GdNbO₄
Band gap: 4.93 eV

Gd₂SnSe₅
Band gap: 1.7 eV